When FeNbF6 (R-3, powder) is measured, the unit cell is c = 14.07 Å.
When Ba5Re3O16 (P63cm) is measured, the unit cell is a = 10.91 Å, c = 7.77 Å, 16.7 Å³ per atom.
Researchers measured PbTiO3 (P4mm, tetragonal perovskite, 300 K) and found that its unit cell is a = 3.89 Å, c = 4.13 Å.
When Mg0.974Ag0.026 (P63/mmc) is measured, the unit cell is a = 3.19 Å, c = 5.18 Å.
Researchers measured RbMnP (P4/nmm, powder, 12.5 K) and found that its unit cell is a = 4.27 Å.
Researchers measured CaUMo4O16 (P-1) and found that its unit cell is 14.3 Å³ per atom.
Researchers measured PrBr3 (P63/m) and found that its unit cell is a = 7.89 Å, c = 4.39 Å, 29.6 Å³ per atom.
Researchers measured Cd2H3ClO3 (Pnma) and found that its unit cell is a = 6.82 Å, b = 7.44 Å, c = 9.93 Å, 14.0 Å³ per atom.
Researchers measured BaY2O4 (Pnma, powder) and found that its unit cell is b = 3.45 Å.
When HoSI (Pmmn) is measured, the unit cell is b = 5.31 Å.
When C14H10 (P21) is measured, the unit cell is a = 8.47 Å, b = 6.17 Å, c = 9.47 Å.
Researchers measured Ca2NF (I41/amd) and found that its unit cell is a = 4.9 Å, c = 10.52 Å.
When Li (Fm-3m, polycrystal, 77 K) is measured, the unit cell is a = 4.41 Å.
When Ga3Co (P42/mnm) is measured, the unit cell is a = 6.26 Å, c = 6.26 Å, 15.3 Å³ per atom.
Researchers measured Ag2H12C6N3Cl (Pna21, 293 K) and found that its unit cell is a = 8.97 Å, b = 9.03 Å, c = 13.33 Å, 11.2 Å³ per atom.
When MgAl2Cu (Cmcm) is measured, the unit cell is a = 4.01 Å, b = 9.27 Å, c = 7.12 Å, 16.6 Å³ per atom.
Researchers measured HfAs2 (Pnma) and found that its unit cell is a = 6.77 Å, b = 3.67 Å, c = 8.93 Å.
When SmMgPb (I4/mmm, powder, 295 K) is measured, the unit cell is a = 4.47 Å, c = 16.16 Å.
When CdPtF6 (R-3) is measured, the unit cell is a = 5.12 Å, c = 14.62 Å, 13.8 Å³ per atom.
Researchers measured KAgTeS3 (P21/c) and found that its unit cell is a = 7.34 Å, b = 10.65 Å, c = 8.5 Å.
When Gd2GaSbO7 (Fd-3m, powder, cubic pyrochlore, Ga/Sb disordered on B site, 300 K) is measured, the unit cell is a = 10.27 Å.
When LaNi3B (Imma) is measured, the unit cell is a = 4.97 Å, b = 7.13 Å, c = 8.3 Å.
Researchers measured MoSe2 (P63/mmc, powder) and found that its unit cell is a = 3.29 Å, c = 12.92 Å.
When PbTi0.9Pd0.1O2.9 (P4mm, doped, tetragonal perovskite) is measured, the unit cell is a = 3.9 Å.
Researchers measured Mg0.5Cd0.5CO3 (R-3c) and found that its unit cell is a = 4.78 Å, c = 15.7 Å.
Researchers measured Cu2ZnSnS4 (I-4) and found that its unit cell is a = 5.46 Å, c = 10.88 Å.
When C28H20N2O4 (C2/c, 123 K) is measured, the unit cell is a = 23.39 Å, b = 5.36 Å, c = 17.49 Å.
Researchers measured NdCuAs2 (P4/nmm, powder, ZrCuSi2 type, 10 K) and found that its unit cell is a = 3.95 Å, c = 10.03 Å.
When SmCoSi (P4/nmm) is measured, the unit cell is a = 4.01 Å, c = 6.78 Å.
Researchers measured BaTb2PdO5 (P4/mbm) and found that its unit cell is a = 6.57 Å, c = 5.86 Å, 14.1 Å³ per atom.
When SrSi3Au (I4mm) is measured, the unit cell is a = 4.41 Å, c = 9.95 Å.
Researchers measured CoSnF6 (R-3) and found that its unit cell is a = 5.21 Å, c = 13.93 Å.